What is the band gap of Mn₂B? It has none, as it is a metal.

MnO is a wide-gap material. Its band gap is 3.6 eV.

For MnSiN₂, the band gap is approximately 3.5 eV.

The band gap of Mn₂V₂O₇ is approximately 1.75 eV.